What is the band gap of Ba₂CoO₂Ag₂Se₂? It is 1.49 eV. Ag₅IO₆ has a band gap of around 1.4 eV. Ag₂GeS₃ ($E_g$ = 1.98 eV) is a semiconductor. The conduction band of Ag₃AuSe₂ lies 0.9 eV above its valence band.